compound & method & unit cell \\
\hline
BaH7C2PO8 (P21/c, 293 K) & experiment & 10.58 Å³ per atom \\